| compound | value [monolayers (Si-Co-Si trilayers)], experimental |
|---|---|
| CoSi2 (Fm-3m, film, (111) face): Preferred (most stable) height of CoSi2(111) islands grown on Si(111) at nominal coverages below 1.5 monolayers, one monolayer being 3.088 A; the islands carry an extra Si bilayer on top, not a bulk-like termination | 2 |